What is the band gap of Pd5P2? It has none, as it is a metal. The conduction band of GaP0.8As0.2 lies about 2.2 eV above its valence band. With a band gap of around 1.66 eV, ZnSnP2 (chalcopyrite) is a semiconductor. Take the band gap of SrP2 to be 1.3 eV. In3As2P is a semiconductor. Its band gap is 0.7 eV. Take the band gap of MnP4 (C2/c) to be approximately 0.28 eV. The conduction band of TlSbP2Se6 lies about 1.68 eV above its valence band. For BPS4, E_g = 3.3 eV. With a band gap of 1.17 eV, CdSnP2 is a semiconductor. The conduction band of Pb3P2S8 lies 2.4 eV above its valence band.